Experimental results

composition, source, value [at.% Zr]
"Ti (P6/mmm, polycrystal): Zr content of the Ti-rich omega phase left when omega Ti49.6Zr50.4 unmixes into two omega phases in 100 h at 440 degC and 5.5 GPa (the Zr-rich one has 72.6 at.% Zr): the Ti-rich edge of a miscibility gap, which implies a positive mixing energy; unmixing was not fully complete", measured, 12.4